Experimental results

Experiment gives Cs2TaCl6 (Fm-3m, powder, cubic K2PtCl6-type, 300 K) a unit cell of a = 10.33 Å. Experiment gives Pb2BO3Br (P321) a unit cell of a = 4.96 Å, c = 6.73 Å. Experiments find that AlCuS2 (I-42d) has a unit cell of a = 5.31 Å, c = 10.42 Å, 18.4 Å³ per atom. Experiments find that NdP5O14 (P21/c, 140 K) has a unit cell of 12.8 Å³ per atom. Experiment gives KRuO4 (I41/a) a unit cell of a = 5.61 Å, c = 12.99 Å, 17.0 Å³ per atom. Experiments find that Ti3Co3O (Fd-3m) has a unit cell of a = 11.16 Å, 12.4 Å³ per atom. Experiment gives Ta3Pd3Te14 (P21/m, monoclinic layered, PdTe2 chains, 123 K) a unit cell of a = 14.09 Å, b = 3.74 Å, c = 20.56 Å. Experiment gives SrCrF6 (R-3m) a unit cell of a = 7.11 Å, c = 6.86 Å. Experiment gives Ca0.99Mg0.01TiO3 (Pnma) a unit cell of b = 7.64 Å. Experiments find that C9H7FO4 (P-1, 296 K) has a unit cell of 10.6 Å³ per atom. Experiments find that NaMg4As3O12 (I-42d, 293 K) has a unit cell of a = 6.82 Å, c = 19.24 Å, 11.2 Å³ per atom. Experiments find that Ba5B3O9F (Pnma, 293 K) has a unit cell of a = 7.61 Å, b = 14.83 Å, c = 10.29 Å, 16.1 Å³ per atom. Experiments find that BaGa4 (I4/mmm) has a unit cell of a = 4.56 Å, c = 10.81 Å, 22.5 Å³ per atom. Experiment gives Mn(IO3)2 (P21, powder) a unit cell of a = 11.27 Å, b = 5.05 Å, c = 11.26 Å. Experiments find that SnH7C2I3N2 (P21, 100 K) has a unit cell of 17.9 Å³ per atom. Experiment gives CaAl2Si2H4O10 (Cmcm, 295 K) a unit cell of a = 5.85 Å, b = 8.79 Å, c = 13.12 Å, 8.9 Å³ per atom.